Researchers measured NiS (R3m, millerite, hexagonal setting) and found that its unit cell is a = 9.589 Å, c = 3.165 Å.
Researchers measured NaC6O5NH8 (Ima2, 293 K) and found that its unit cell is a = 6.885 Å, b = 19.662 Å, c = 6.441 Å, 10.38 Å³ per atom.
When N2S3Cl (Pbca) is measured, the unit cell is a = 7.88 Å, b = 14.46 Å, c = 8.19 Å, 19.44 Å³ per atom.
Researchers measured BC9Br4N2Cl3F2 (P21/c, 90 K) and found that its unit cell is 17.34 Å³ per atom.
When K2In2P2HO10 (P212121) is measured, the unit cell is a = 9.277 Å, b = 9.339 Å, c = 11.245 Å, 14.33 Å³ per atom.
When LuCrO4 (I41/amd) is measured, the unit cell is a = 7.019 Å, c = 6.19 Å.
When Cs2Ga2B2O7 (P21/c, 295 K) is measured, the unit cell is 16.25 Å³ per atom.
Researchers measured Mn2P2S6 (C2/m, powder, monoclinic layered, 300 K) and found that its unit cell is a = 6.05 Å, b = 10.52 Å, c = 6.8 Å.
When In4GeS4 (Pa-3) is measured, the unit cell is a = 12.123 Å, 24.75 Å³ per atom.
When BaEr2CoO5 (Immm) is measured, the unit cell is a = 3.734 Å, b = 5.77 Å, c = 11.421 Å, 13.67 Å³ per atom.
When CoC4O4 (P21/m) is measured, the unit cell is 15.27 Å³ per atom.
When Na4BeAlSi4ClO12 (I-4, 293 K) is measured, the unit cell is a = 8.64 Å, c = 8.873 Å, 14.40 Å³ per atom.
Researchers measured BaZrO3 (Pm-3m, polycrystal) and found that its unit cell is a = 4.193 Å.
Researchers measured YCoC2 (Amm2) and found that its unit cell is a = 3.54 Å, b = 4.52 Å, c = 6.03 Å.
When EuZn2P2 (P-3m1, trigonal anti-La2O3 (CaAl2Si2) type, 213 K) is measured, the unit cell is a = 4.085 Å, c = 7.002 Å.
Researchers measured HfB2 (P6/mmm, powder) and found that its unit cell is a = 3.14 Å, c = 3.48 Å.
Researchers measured KMnCuTe2 (I4/mmm) and found that its unit cell is a = 4.311 Å, c = 14.936 Å.
Researchers measured SiC (R3m, 15-layer polytype) and found that its unit cell is a = 3.08 Å, c = 37.7 Å.
When Mg0.981Fe0.028Cr0.011Si0.979O3 (Pnma) is measured, the unit cell is a = 4.933 Å.
When BiSeI (Pnma, 293 K) is measured, the unit cell is a = 8.697 Å, b = 4.221 Å, c = 10.574 Å, 32.34 Å³ per atom.
When PbO (P4/nmm, 2 K) is measured, the unit cell is a = 3.967 Å, c = 4.992 Å, 19.64 Å³ per atom.
When H7C2SN5 (Pbca, 293 K) is measured, the unit cell is a = 7.094 Å, b = 19.349 Å, c = 8.411 Å, 9.62 Å³ per atom.
When Mn0.5Co0.5NiGe (P63/mmc) is measured, the unit cell is a = 4.044 Å, c = 5.191 Å.
When Nd2PdGe3 (P6/mmm) is measured, the unit cell is a = 4.241 Å, c = 4.193 Å.
Researchers measured Mn2HgC10O10 (P21/c, 293 K) and found that its unit cell is 16.42 Å³ per atom.
When Ni3Ag2P3HO12 (Ima2, 296 K) is measured, the unit cell is a = 12.923 Å, b = 6.568 Å, c = 10.663 Å, 10.77 Å³ per atom.
Researchers measured TlAsF6 (R-3, powder) and found that its unit cell is c = 7.59 Å.
When TiCd (P4/nmm, powder) is measured, the unit cell is a = 2.904 Å, c = 8.954 Å.
Researchers measured NdTl3 (Pm-3m) and found that its unit cell is a = 4.737 Å, 26.57 Å³ per atom.
Researchers measured SmRu2 (Fd-3m) and found that its unit cell is a = 7.58 Å, 18.15 Å³ per atom.
Researchers measured NaAgF4 (I4/mcm, powder) and found that its unit cell is a = 5.54 Å, c = 10.56 Å.
Researchers measured Mg2Nd3Sb3O14 (R-3m, powder, tripod kagome, rhombohedral pyrochlore derivative, hexagonal setting, 300 K) and found that its unit cell is a = 7.439 Å, c = 17.543 Å.